Table 7. Band gap of some solids
Material	$E_g$ (eV)
EuO	1.12
EuScCuS₃	1.63
EuCu₃Fe₄O₁₂	0.12
HgEuGeSe₄	1.97